$E_g$(NbS₃ (P21/m)) = 0.38 eV.

The band gap of Ga₄SnS₇ is 3.1 eV.

Another example is HgS, with a band gap of 2.0 eV.

For CdHgC₄(SN)₄, $E_g$ = 3.27 eV.